The band gap is 2.59 eV for Li4CdSn2S7, 3.6 eV for Li4CdGe2S7, 2.18 eV for Li3GaP2, 2.86 eV for LiInSe2, 3.0 eV for Li2O2, 2.17 eV for Li2MnO3, 8.0 eV for Li2O, 3.9 eV for Li2SrTa2O7, 4.2 eV for CsLiMoO4 and 6.0 eV for Li2GeO3.